Gap
- Sn3PO5F: 3.62 eV
- BaCuTeF: 2.3 eV
- BaF2: 10.59 eV
- LaS0.108Se0.892F: 2.23 eV
- MgF2: 12.2 eV
- PbClF: 5.2 eV